The accepted value for the band gap of GdAl3(BO3)4 is about 7.08 eV. Mn5SiB2 has a band gap of 0 eV. It is a metal.